Be2La2O5 (C2/c) | experimental | Ce3+ Stokes shift 0.85 eV
LaF3 (P-3c1) | experimental | Ce3+ Stokes shift 0.64 eV
LaSiBO5 (P31) | experimental | Ce3+ Stokes shift 0.46 eV
Ca3Sc2Si3O12 (Ia-3d) | experimental | Ce3+ Stokes shift 0.34 eV